Ni0.5Zn0.5Fe2O4
Band gap: 2.02 eV

Zn3V2TeO10
Band gap: 2.96 eV

Zn4B6O13
Band gap: 5.8 eV

CsZnErSe3
Band gap: 2.63 eV

zinc germanate (Zn2GeO4)
Band gap: 4.68 eV

Zn0.92Cd0.08Se
Band gap: 2.61 eV